Sn₃PO₅F exhibits a band gap of about 3.62 eV.

The conduction band of LiIO₃ lies around 4.37 eV above its valence band.